NaSnAs is known to have a band gap of 0.65 eV.

E_g(Na₂SnO₃) = 4.2 eV.

The accepted value for the band gap of NaCl is 8.7 eV.

NaAu(IO₃)₄ exhibits a band gap of about 2.6 eV.

Going from NaSn0.5Fe0.5S2 to Cs₂NaFeCl₆, the band gap rises from 1.5 eV to 2.07 eV.